LaNi9Si4 is a metallic conductor, and has no gap.

LaNi2Ge2 is a metal, with no gap.